Consider Ag₂GeO₃, which has a bandgap of 1.8 eV.

Tl₂GeTe₅ is characterized by a bandgap of around 0.17 eV.

$E_g$(Ag₂GeS₃) = 1.98 eV.

MnGeN₂ is a semiconductor. Its bandgap is 2.5 eV.